How wide is the forbidden gap in NaMnPO4? It's around 5.18 eV.

For ZnGeGaN3, $E_g$ = 3.03 eV.